SbTaO4
Gap: 3.7 eV

Ge2Sb2Te5
Gap: 0.5 eV

Tl3SbS3
Gap: 1.8 eV

EuAuSb
Gap: 0 eV

Ba2Mn2Sb2O
Gap: 0.59 eV

Sr(ZnSb)2
Gap: 0.27 eV

Mg3Sb1.2Bi0.8
Gap: 0.24 eV

TaFeSb
Gap: 0.53 eV

Sb4Cl2O5
Gap: 3.4 eV

ZrIrSb
Gap: 1.9 eV